[experimental] ZnGa2O4 (Fd-3m): static permittivity = 10.5
[experimental] Ba3CaNb2O9 (P-3m1, powder): static permittivity = 43
[experimental] AlCuS2 (I-42d): static permittivity = 7
[experimental] P (Cmce, along a): static permittivity = 13
[experimental] Sr2ZnGe2O7 (P-421m, polycrystal): static permittivity = 8.51
[experimental] CuGaS2 (I-42d): static permittivity = 9.53
[experimental] YAlO3 (Pnma, orthorhombic distorted perovskite (Pbnm), along b, 300 K): static permittivity = 14.7
[experimental] Pr2MnNiO6 (P21/c): static permittivity = 23
[experimental] Ca3TaGa1.5Al1.5Si2O14 (P321, along c, 295 K): static permittivity = 17.73
[experimental] CaCO3 (R-3c, along c): static permittivity = 8.31
[experimental] NaNO2 (Imm2, along c): static permittivity = 5.5
[experimental] BaZrS3 (Pnma, distorted perovskite (GdFeO3 type)): static permittivity = 80